Measured properties

Measurements on NaSbO3 (R-3, at 589 nm, optically negative) yield a birefringence of 0.21.